Experimental results

compound	value (experimental) [muB per Cr]
CrO2 (P42/mnm, film, 25 nm, (100) face, 300 K): Room-temperature (300 K, not ground-state) saturation moment per Cr of a 25 nm CrO2(100) film on TiO2, scaled to an assumed 2.0 muB at 10 K. It is lower than the 1.43 muB of a 100 nm film; the authors attribute the fall on thinning to greater substrate strain	1.11